The bandgap in CsPbBr2.1Cl0.9 amounts to 2.47 eV.

How wide is the bandgap in Cs₂HfCl₆? It's 5.6 eV.